Experiments find that CsFeBr4 (Pnma, 299 K) has a unit cell of a = 12.086 Å, b = 7.427 Å, c = 9.819 Å, 36.72 Å³ per atom.